The band gap in bismuth germanate amounts to about 4.1 eV.

GaFeO3 is a semiconductor with a band gap of about 2.7 eV.

The accepted value for the band gap of NaIn0.9Fe0.1O2 is 2.8 eV.

Y4O4Se2.83 (Eg = 1.28 eV) is a semiconductor.